Table 6. Band gap of some solids
Material	E_g (eV)
AgSb0.3Bi2.7S5	0.6
Si3(BiO3)4	4.35
RbBiS2	1.36
Bi2K	0
BiBr	0.22
RhBi2	0
BiSCl	1.89
Bi2Ir	0
Bi3Sr	0
Pb7Bi4Se13	0.29